BaFe2Al9 is metallic, so its band gap is 0 eV. B2S3's band gap is approximately 3.7 eV. Take the band gap of CsBe2BO3F2 to be around 8.23 eV. What is the band gap of B2Ir3Th? It has none, as it is a metal.